Band gap
- Gd4Ti(SeO)4: 0.38 eV
- Gd2SeO2: 3.6 eV
- GdBrH2: 2.66 eV
- Gd4GaSbS9: 2.41 eV
- CsCdGdSe3: 2.6 eV
- GdPdBi: 0.08 eV